BaZnGeSe₄
Band gap: 2.46 eV

Ga₂SeTe₂
Band gap: 1.27 eV

ZnCu1.6Ag0.4SnSe4
Band gap: 0.95 eV

Ga0.90In0.10Se
Band gap: 1.92 eV

Ga₄SnSe₇
Band gap: 2.55 eV

K₃AgSn₃Se₈
Band gap: 1.8 eV

rhenium selenide sulfide
Band gap: 1.39 eV

CsCdSmSe₃
Band gap: 2.47 eV

CsNi₂Se₂
Band gap: 0 eV

CuGaSSe
Band gap: 2.08 eV